| Crystal | Band gap (eV) |
|---|---|
| Na2Ga2SnS6 | 2.29 |
| SnP2S6 | 2.3 |
| In3Sn | 0 |
| Pb2.2Sn0.8O4 | 2.5 |